What is the bandgap of Nb5Ge3? It has none, as it is a metal.

Ge10Rh4Y5 is a metal, with no bandgap.

GeS0.39Se0.61 has a bandgap of 1.33 eV.

GeLaPt is a metallic conductor, and has no bandgap.

The bandgap of gadolinium sesquisulfide (2.55 eV) is narrower than that of gadolinium orthoniobate (GdNbO4) (4.93 eV).

BiGdO3 exhibits a bandgap of 2.25 eV.

It takes 1.2 eV to lift an electron across the bandgap of gadolinium manganite (GdMnO3).

Cu3GdS3 (Eg = 1.62 eV) is a semiconductor.

Gadolinium metal is metallic, so its bandgap is 0 eV.